GdCrO₃'s band gap is 3.21 eV.

The valence and conduction bands of KBa₂Ta₃O₁₀ are separated by 3.5 eV.